Laboratory data

[lab-measured] V2O3 (R-3c, powder): Change in the temperature of V2O3's first-order transition between paramagnetic metal and antiferromagnetic insulator per 1% of the V replaced by Ti, almost linear up to about 5% Ti (negative: Ti lowers the ordering temperature): value = -23 K per % Ti